YMn6Sn4.14Ge1.86 (P6/mmm, for Mn, 1.5 K) was studied experimentally, and its ordered moment equals 2.19 μB.
Eu3Ga2P4 (C2/c, for Eu) was studied experimentally, and its ordered moment equals 6.6 μB.
As measured, ScMn6Sn6 (P6/mmm, for Mn, 2 K) is found to have an ordered moment of 2.19 μB.
As measured, InMnO3 (P63cm, at 1.5 K, by neutron diffraction, on a powder, for Mn) is found to have an ordered moment of 3.25 μB.
As measured, Sr2MnMoO6 (P21/c, powder, for Mn, 1.8 K) is found to have an ordered moment of 4.17 μB.
CoFeMnSi (F-43m, polycrystal, for Mn, 295 K) was studied experimentally, and its ordered moment equals 2.22 μB.
As measured, Mn3.09Ge0.91 (P63/mmc, for Mn, 4 K) is found to have an ordered moment of 2.15 μB.
Fe3Ga (Fm-3m, for Fe) was studied experimentally, and its ordered moment equals 2.5 μB.
As measured, Ho2RhIn8 (P4/mmm, for Ho) is found to have an ordered moment of 6.9 μB.
As measured, CrPt (P4/mmm, for Cr) is found to have an ordered moment of 2.24 μB.
As measured, Sr2CrSbO6 (P-1, powder, for Cr, 2 K) is found to have an ordered moment of 2.368 μB.
FeBr2 (P-3m1, for Fe) was studied experimentally, and its ordered moment equals 3.9 μB.